Measured properties

## Au (Fm-3m): Enthalpy of mixing of the disordered fcc Au-Ag solid solution at 50 at.% Ag, per atom, relative to pure fcc Au and Ag (negative means mixing releases heat)
Experimental results
value: -48 meV/atom